The accepted value for the energy gap of Li2PbSiS4 is approximately 2.51 eV.

The valence and conduction bands of Ag2ZnSiS4 are separated by about 3.28 eV.

YbPd2Si2 is a metallic conductor, and has no energy gap.

Ag6HgSiSe6 is known to have an energy gap of 1.0 eV.

Ta3Si is a metal (Eg = 0 eV).

Titanium disilicide (TiSi2) is a metallic conductor, and has no energy gap.